{"formula": "SrClF (P4/nmm, 5 K): EPR g factor, with the field along c, of the spin-1/2 tetragonal (C4v) La2+ centre (5d x2-y2 electron) on a Sr site in SrFCl at 5 K, in a crystal grown with typically 0.1-0.2% LaF3 and X-irradiated; the free electron's is 2.0023", "source": "measured", "value [1]": 1.79}
{"formula": "Zr (Im-3m, polycrystal): Pressure derivative K0' = dK/dP of the bulk modulus of bcc (beta) Zr at zero pressure (positive: stiffens on compression), from a Vinet fit to volumes measured between the phase's onset at 36 GPa and 67.8 GPa, with V0 fixed at 22.6 A^3/atom and K0 = 112 GPa", "source": "measured", "value [1]": 2.28}
{"formula": "BaO2 (I4/mmm, powder, 295 K): Pressure derivative of the bulk modulus, dB/dP at zero pressure, of tetragonal BaO2 from a Vinet fit to volumes measured up to 20 GPa (uncertainty 2, with B0 = 105 GPa); positive means stiffening under compression", "source": "measured", "value [1]": 3}
{"formula": "CdSe (F-43m, nanostructure): Lande g factor of the paramagnetic Ag2+ centre (spin taken as 1/2) formed when a nonmagnetic Ag+ dopant captures a photoexcited hole, in 4-monolayer CdSe nanoplatelets with Ag as 2.5% of the cations; the moment appears only under illumination", "source": "measured", "value [1]": 1.3}